Experimental results

Researchers measured TmInCu2 (Fm-3m) and found that its unit cell is a = 6.511 Å, 17.25 Å³ per atom.